Values from experiment

| compound | static permittivity, measured |
|---|---|
| Sc0.2Al0.8N (P63mc, along c) | 14.7 |
| Ca3TaAl3(SiO7)2 (P321, along c, 295 K) | 15.3 |
| KNbO3 (Amm2, along b) | 150 |
| BaZr0.9Y0.1O2.95 (Pm-3m, film, cubic perovskite, 300 K) | 39 |